Laboratory data

composition	unit cell (lab-measured)
Ba2H3Br (P-3m1)	c = 7.545 Å
SrP3 (C2/m)	a = 9.199 Å
SrPb (Cmcm)	a = 5.018 Å, b = 12.23 Å, c = 4.648 Å
FeNi2S4 (Fd-3m, powder)	a = 9.465 Å